Table 3. Band gap of some solids
Material	Eg (eV)
lithium metaniobate (LiNbO3)	4.0
Ba5Nb4O15	3.8
niobium phosphide (NbP)	0
holmium niobate	4.93
Nb3Ir	0
europium orthoniobate (EuNbO4)	4.73
PbFe0.5Nb0.5O3	2.67
Nb5OPt3	0
Ba0.5Sr0.5Nb2O6	3.4
potassium calcium niobate (KCa2Nb3O10)	3.5